According to lab measurements, YPO4 (I41/amd) has a unit cell of a = 6.882 Å, c = 6.018 Å.
In the laboratory, ErAl2 (Fd-3m, powder) shows a unit cell of a = 7.795 Å.
In the laboratory, Sc3Mn3Al7Si5 (P63/mmc, 299 K) shows a unit cell of a = 8.352 Å, c = 9.085 Å, 15.24 Å³ per atom.
According to lab measurements, TbMn6Sn6 (P6/mmm, hexagonal HfFe6Ge6 type) has a unit cell of a = 5.53 Å, c = 9.022 Å.
According to lab measurements, Pd0.9Ta0.1 (Fm-3m) has a unit cell of a = 3.898 Å.
According to lab measurements, Ti5Sn3 (P63/mcm) has a unit cell of a = 8.049 Å, c = 5.454 Å, 19.13 Å³ per atom.
According to lab measurements, Tb5Pd2In4 (Pbam, powder, 295 K) has a unit cell of a = 18.164 Å, b = 8.004 Å, c = 3.647 Å.
In the laboratory, BaHI (P4/nmm) shows a unit cell of a = 4.828 Å, c = 7.867 Å, 30.56 Å³ per atom.